IrTi has a bandgap of 0 eV. It is a metal. Another example is TiS3, with a bandgap of about 1.07 eV. Ti0.875V0.125O2 possesses a bandgap of approximately 2.59 eV. Ti3Co is metallic, so its bandgap is 0 eV. It takes around 3.51 eV to lift an electron across the bandgap of Sr3Ti2O5F4. How wide is the bandgap in Ti0.9532V0.0468O2? It's 3.12 eV. The valence and conduction bands of Na2Ti6O13 are separated by 3.5 eV. The valence and conduction bands of Ti0.993V0.007O2 are separated by around 3.18 eV. Ti2GeC has a bandgap of 0 eV. It is a metal. The bandgap in CsLa2Ti2NbO10 amounts to 3.85 eV.